Take the band gap of Cu0.88Ag0.1InTe2 to be 0.96 eV.

BaSr₂Sc₂Cu₂S₂O₅ has a wider band gap (3.21 eV) than LiIn₂CuSe₄ (1.5 eV).

Take the band gap of Cu2ZnSn0.5Si0.5S4 to be about 1.7 eV.

For ScCuCa0.05O2, the band gap is around 3.93 eV.

For Cu₃LuS₃, E_g = 1.5 eV.